The accepted value for the forbidden gap of Bi2Mo3O12 is approximately 2.88 eV. E_g(Ge0.969Ga0.026Mo0.005O2) = 4.6 eV. TbMo6Se8 is a metal, with no forbidden gap. CdMo6S8 is metallic, so its forbidden gap is 0 eV.